Tungsten hemiboride has no energy gap: it is a metal. The energy gap of Bi₂W₂O₉ (3.0 eV) is narrower than that of Ba₂La₂Zn(WO₆)₂ (3.75 eV). Tungstic oxide's energy gap is 2.7 eV. What is the energy gap of W₅SiB₂? It has none, as it is a metal. Lithium tungsten oxide is a wide-gap material. Its energy gap is 4.1 eV.